HfS0.4Se1.6
Band gap: 1.35 eV

MnAs3H4S6N
Band gap: 2.08 eV

ZnPS3
Band gap: 3.4 eV

neodymium(III) sulfide
Band gap: 2.65 eV

CuSbPbS1.5Se1.5
Band gap: 1.06 eV

Pb7Sb8S19
Band gap: 1.4 eV

CdTm2S4
Band gap: 2.4 eV

KYGeS4
Band gap: 3.15 eV

K2Cu2GeS4
Band gap: 2.3 eV

Gd4GaSbS9
Band gap: 2.41 eV